Measured properties

compound & method & value [muB per Ti atom] \\
\hline
Co (P63/mmc, 0 K): Slope of the mean saturation moment per atom with Ti atomic fraction c in Co(1-c)Ti(c), dμ/dc at 0 K; equals the change in total moment for each Ti atom that replaces a Co atom (negative means Ti lowers the moment) & experiment & -6.2 \\